Band gap
- CuTh2: 0 eV
- Ti3S: 0 eV
- RuTi: 0 eV
- BIT: 3.1 eV
- SrTi(PO4)2: 3.6 eV
- cadmium metatitanate (CdTiO3): 2.8 eV
- Y4Ti(SeO)4: 0.32 eV
- La5Ti2CuS5O7: 1.9 eV
- SnZr0.58Ti0.42Se3: 0.78 eV
- K0.8Ti1.73Li0.27O4: 3.79 eV